Reported measurements

| compound | value [emu/g], experimental |
|---|---|
| VO2 (P42/mnm, powder): Magnetisation induced by a 10 kOe field in paramagnetic rutile VO2 just above its metal-insulator transition (not an ordered or saturation moment), with 4% of the V replaced by Zr, down from 0.07 emu/g undoped | 0.039 |
| ZrS2 (P-3m1, 295 K): Ferromagnetic moment per gram at room temperature of Fe-doped ZrS2 single crystals, where undoped ZrS2 is diamagnetic (the one doping level that the abstract names is 5.2 wt% Fe; it does not state the Fe site) | 0.2 |
| Ni (Fm-3m, 0 K): Saturation magnetization per gram of ferromagnetic (parallel-spin) fcc nickel, extrapolated to 0 K and zero field, spin plus orbital | 58.6 |
| GaSe (P63/mmc, 1.8 K): Largest magnetization reached by GaSe with 5% of its Ga replaced by Fe, at 1.8 K in a field of 7 T; it is field-induced (Van Vleck paramagnetism, no magnetic order seen down to 1.8 K) and under 7% of the saturation value expected for the Fe ions | 0.12 |